Laboratory data

SrMg2 (P63/mmc) | lab-measured | formation enthalpy -21.4 kJ/mol
LaN (Fm-3m, powder, 298 K) | lab-measured | formation enthalpy -316.9 kJ/mol
BaO (Fm-3m) | lab-measured | formation enthalpy -548 kJ/mol
Li3N (P6/mmm, powder) | lab-measured | formation enthalpy -166.1 kJ/mol
C3H7NO2 (P-1) | lab-measured | formation enthalpy -517.1 kJ/mol
ZnF2 (P42/mnm, 298 K) | lab-measured | formation enthalpy -764 kJ/mol
NaSb (P21/c, at 298 K) | lab-measured | formation enthalpy -66.2 kJ/mol
RhGa3 (P42/mnm, powder) | lab-measured | formation enthalpy -179.6 kJ/mol
Cu0.92Co2.07S4 (Fd-3m, 298.15 K) | lab-measured | formation enthalpy -344.4 kJ/mol
NaBH4 (Fm-3m, 298.15 K) | lab-measured | formation enthalpy -189 kJ/mol
KBr (Fm-3m) | lab-measured | formation enthalpy -393.9 kJ/mol
GdNi5 (P6/mmm, powder) | lab-measured | formation enthalpy -165 kJ/mol
Co2MnSn (Fm-3m, give or take 0.029, at 298 K, by direct synthesis calorimetry) | lab-measured | formation enthalpy -62.5 kJ/mol
Bi2Se3 (R-3m, at 298 K, by electromotive force measurements) | lab-measured | formation enthalpy -139 kJ/mol
TaB2 (P6/mmm, at 298 K, by fluorine bomb calorimetry) | lab-measured | formation enthalpy -189 kJ/mol
TiSb (P63/mmc, give or take 0.025, at 298 K, by direct synthesis calorimetry) | lab-measured | formation enthalpy -127 kJ/mol
Cu2O (Pn-3m, 298 K) | lab-measured | formation enthalpy -170 kJ/mol
Sb2Se3 (Pnma, at 298.15 K, by direct synthesis calorimetry) | lab-measured | formation enthalpy -128 kJ/mol
YAl2 (Fd-3m) | lab-measured | formation enthalpy -160.4 kJ/mol
AlN (P63mc) | lab-measured | formation enthalpy -302 kJ/mol
CuAu (P4/mmm, at 320 K, by liquid tin solution calorimetry) | lab-measured | formation enthalpy -18 kJ/mol
Na2Ti3O7 (P21/m, 298 K) | lab-measured | formation enthalpy -3482 kJ/mol